Band gap
- cadmium osmate (Cd2Os2O7): 0.08 eV
- C18H14N2O2S2: 2.46 eV
- Pb2.2Sn0.8O4: 2.5 eV
- calcium pyroniobate (Ca2Nb2O7): 4.3 eV
- K0.5Bi0.5TiO3: 3.01 eV
- Sr3Ti2O5F4: 3.51 eV